Measured properties

Li15Si4 (I-43d, 298 K) by measurement -> unit cell a = 10.687 Å, 16.06 Å³ per atom
BaV2CuO7 (Pnma) by measurement -> unit cell a = 15.051 Å, b = 5.514 Å, c = 7.513 Å, 14.17 Å³ per atom
SrTaO2N (I4/mcm) by measurement -> unit cell a = 5.705 Å, c = 8.05 Å
KAuCl4 (P21/c, 178 K) by measurement -> unit cell a = 8.619 Å, b = 6.35 Å, c = 12.169 Å
C31H16Br2N9 (P-1, 293 K) by measurement -> unit cell a = 8.036 Å, b = 13.04 Å, c = 14.207 Å
Mg0.32Zn0.68WO4 (P2/c, 293 K) by measurement -> unit cell a = 4.687 Å, b = 5.705 Å, c = 4.924 Å
Pt3Zr (P63/mmc, Ni3Ti type (D0_24)) by measurement -> unit cell a = 5.624 Å, c = 9.213 Å
Ba2CaTl2(CuO4)2 (I4/mmm) by measurement -> unit cell a = 3.855 Å, c = 29.318 Å
ZnIn2Se4 (I-42m) by measurement -> unit cell a = 5.71 Å, c = 11.449 Å
HgH4C4Br2N2 (C2/m, 100 K) by measurement -> unit cell 14.24 Å³ per atom
VCoSb (F-43m, polycrystal, 93.01% dense) by measurement -> unit cell a = 5.772 Å
MoPb2O5 (C2/m) by measurement -> unit cell a = 14.222 Å, b = 5.785 Å, c = 7.326 Å